Q: What unit cell has been measured for Cd0.9672Bi0.0416Se0.9912 (P63mc, film)?
A: a = 4.318 Å, c = 7.06 Å.

Task: give the experimental result for SrRu2O6 (P-31m, powder, 295 K).
Answer: unit cell a = 5.206 Å, c = 5.235 Å

Task: give the experimental result for Na2TeO3 (P21/c).
Answer: unit cell 14.67 Å³ per atom

Task: give the experimental result for ZnCo3N (Pm-3m).
Answer: unit cell a = 3.764 Å